The band gap in CdFe2O4 amounts to 2.3 eV.

Bi3Fe is a metal (Eg = 0 eV).

Fe2SiS4 exhibits a band gap of 1.54 eV.

BiFeWO6 has a band gap of around 2.35 eV.

Fe3C has no band gap: it is a metal.

FeS is characterized by a band gap of 0.1 eV.

For FeTe2, the band gap is 0.92 eV.

The conduction band of FeAsS lies about 0.78 eV above its valence band.

CeFe4P12 has a 0.13 eV band gap.

CeFe2Al10 has a band gap of approximately 0.06 eV.